For ZrW2O8, the band gap is 4.0 eV.

The conduction band of ZrSnS3 lies about 1.16 eV above its valence band.

ZrBe13 is metallic, so its band gap is 0 eV.

For ZrTe3, the band gap is zero.